Os is a metallic conductor, and has no band gap. Os2Y has no band gap: it is a metal.